| Crystal | Band gap (eV) |
|---|---|
| Sr2CdTeO6 | 3.8 |
| tellurium(IV) oxide (TeO2) | 3.8 |
| KAl0.33Te1.67O6 | 2.05 |
| Ba3GeTeS4 | 2.5 |
| tetraindium tritelluride (In4Te3) | 0.48 |
| CuTlTe2 | 0.9 |
| Tl2GeTe5 | 0.17 |
| cesium bismuth telluride | 0.1 |
| Cu0.88Ag0.1InTe2 | 0.96 |
| CsZnHoTe3 | 2.12 |